Gap
- Ca2GdSbO6: 4.7 eV
- GaAs0.2Sb0.8: 0.68 eV
- Ba2AsSbSe5: 1.43 eV
- BaGa2Sb2: 0.35 eV
- NaSb3F10: 5.0 eV
- SbAs: 0 eV
- CoSb3: 0.23 eV
- Sn2SbSe2I3: 1.22 eV
- BaOs4Sb12: 0 eV
- Sr2Sb2O7: 4.0 eV